| Crystal | Bandgap (eV) |
|---|---|
| AgBr0.75I0.25 | 2.45 |
| Cu₇GeSe₅I | 1.37 |